The gap is 1.85 eV for Na0.75Cu0.25In5S8 and 1.4 eV for MoWS4.